Table 7. Band gap of some solids
Material	E_g (eV)
Mn5Ge3	0
Ag2ZnGeS4	2.5
(NH4)2PtI6	1.36
Bi2O2(OH)(NO3)	3.24